composition	value (experimental) [1e-3 1/GPa]
GaAgO2 (R-3m, 3-layer polytype, powder, 295 K): Linear compressibility of the c axis (hexagonal axes) of delafossite AgGaO2, -(1/c0) dc/dP, under hydrostatic pressure from 1.7 to 9.7 GPa at room temperature (positive means c shrinks)	1.14
Ga2O3 (C2/m): Linear compressibility of the a axis of bulk β-Ga2O3 under pressure: fractional shortening per GPa (positive means the axis shrinks)	1.99